Table 4. Bandgap of some solids
Material	Eg (eV)
InCuSeS	1.2
Pd17Se15	0
Tl2Sn(AsSe3)2	1.08
Cu3AsSe4 (I-42m)	0.88
AgFeSe2	0.23
CuCrSnSe4	0.5